E_g(SnS1.4Se0.6) = 1.65 eV. What is the band gap of Cu1.95Zn1.1Sn0.96Se4? It is approximately 1.01 eV. CsSn2Br5 has a wider band gap (3.3 eV) than Si0.046Ge0.945Sn0.009 (0.7 eV). Cs2SnGeBr6 possesses a band gap of around 1.9 eV. It takes approximately 1.8 eV to lift an electron across the band gap of K2Ag2SnSe4. Tl2SnS3 possesses a band gap of 1.44 eV. Take the band gap of Li4SnS4 to be around 3.54 eV. Take the band gap of Ca2Sn to be about 0.9 eV. Cs2SnAs2Se9 is a semiconductor with a band gap of around 1.45 eV.